Laboratory data

- HoMnO3 (P63cm, roughly, of the Mn moments, by neutron diffraction, on a single crystal, for Mn): Néel temperature (experimental) 72 K
- DyFe4Ge2 (P42/mnm, where the crystal structure changes too, by neutron diffraction): Néel temperature (experimental) 55 K
- SmAg2Ge2 (I4/mmm, from the heat capacity, on a single crystal): Néel temperature (experimental) 9.2 K
- USi2Ir2 (P4/nmm, from the magnetic susceptibility, on a single crystal): Néel temperature (experimental) 5.5 K
- U3Si6Pd20 (Fm-3m, by resistivity, specific heat and susceptibility, on a single crystal): Néel temperature (experimental) 19 K